Bandgap
- La₂TiZnO₆: 3.9 eV
- LaSi₁₀: 0 eV